Table 6. Energy gap of some solids
Material	E_g (eV)
Li2PbGeS4	2.41
BaFe2S3	0.16
Ce2SiS5	2.34
LaOCuS	3.1
Cu2CdSnS4	1.38
La5Cu6O4S7	2.0